How wide is the band gap in AgBiSe2? It's 0.6 eV. CeAgSb2 is metallic, so its band gap is 0 eV. What is the band gap of AgCl? It is around 3.2 eV. AgAsSe2 is a semiconductor. Its band gap is around 0.9 eV. The band gap in AgSbO3 (ilmenite) amounts to 2.4 eV. Take the band gap of AgIO4 to be 1.69 eV.